formula & method & unit cell \\
\hline
In1.06Ga0.94As2 (F-43m, 295 K) & experiment & a = 5.869 Å \\
Ag0.634Pd0.366 (Fm-3m, 130 nm) & experiment & a = 4.015 Å \\
KTiAsO5 (Pna21) & experiment & a = 13.13 Å, b = 6.581 Å, c = 10.781 Å, 14.56 Å³ per atom \\
CuCrSe2 (R3m, powder) & experiment & a = 3.677 Å, c = 19.38 Å \\
CF4 (C2/c) & experiment & a = 8.435 Å, b = 4.32 Å, c = 8.48 Å \\
Na0.80Ga4.66Ti0.34O8 (C2/m, powder, monoclinic beta-Ga2O3-type intergrowth, n = 5) & experiment & a = 12.361 Å, b = 3.001 Å, c = 9.363 Å \\
Ba2GeSe4 (P21/m) & experiment & 30.72 Å³ per atom \\
MgO (Fm-3m) & experiment & a = 4.216 Å, 9.37 Å³ per atom \\
Rb2CrO4 (Pnma) & experiment & a = 8.001 Å, b = 6.074 Å, c = 10.722 Å, 18.61 Å³ per atom \\
IrSbS (P213) & experiment & a = 6.027 Å \\
CoV3O8 (Ibam, alpha, orthorhombic Ibam, 5 K) & experiment & a = 14.328 Å, b = 9.921 Å, c = 8.416 Å \\
CCl3 (Pnma, 150 K) & experiment & a = 11.285 Å, b = 10.039 Å, c = 6.363 Å, 22.53 Å³ per atom \\
Ni(OH)2 (P-3m1, beta, layered brucite type) & experiment & a = 3.12 Å \\
Nb0.54Ti0.46N (Fm-3m, 10 nm) & experiment & a = 4.303 Å \\
Zr0.96V0.04B2 (P6/mmm) & experiment & a = 3.164 Å, c = 3.524 Å \\
Zr8CoNi3 (I4/mcm, 303 K) & experiment & a = 6.469 Å, c = 5.288 Å \\
Nd3FeGaS7 (P63, powder) & experiment & a = 9.908 Å \\
Sr0.066Bi2Se3 (R-3m, 295 K) & experiment & a = 4.143 Å, c = 28.563 Å \\
Fe0.2Co0.3Ni0.2Rh0.3Zr2 (I4/mcm) & experiment & a = 6.438 Å, c = 5.502 Å \\
C10H16N2O8Pd (P1, 200 K) & experiment & 8.65 Å³ per atom \\
TaAl3 (I4/mmm, 293 K) & experiment & a = 3.841 Å, c = 8.54 Å, 15.75 Å³ per atom \\
Ba2CoGe2O7 (P-421m, 300 K) & experiment & a = 8.392 Å, c = 5.561 Å, 16.32 Å³ per atom \\
Cd0.56Zn0.44Te (F-43m) & experiment & a = 6.316 Å \\
BaLi2Si (Pmmn) & experiment & c = 6.265 Å \\
LaNi2(P0.25Ge0.75)2 (I4/mmm, ThCr2Si2-type body-centred tetragonal, 300 K) & experiment & a = 4.135 Å, c = 9.801 Å \\
Sc2FeB2Rh5 (P4/mbm) & experiment & a = 9.268 Å, c = 3.057 Å, 13.13 Å³ per atom \\
Yb5Ge3 (P63/mcm) & experiment & a = 8.413 Å, c = 6.474 Å, 24.80 Å³ per atom \\
CsUCrO6 (P21/c, 293 K) & experiment & 17.05 Å³ per atom \\
ThSeO (P4/nmm, 100 K) & experiment & a = 4.018 Å, c = 7.02 Å \\
C32H28N4NiO8 (P-1, 296 K) & experiment & 10.26 Å³ per atom \\
Zn0.25Fe2.75O4 (Fd-3m) & experiment & a = 8.427 Å \\
C11H9B (P21/c, 108 K) & experiment & 9.31 Å³ per atom \\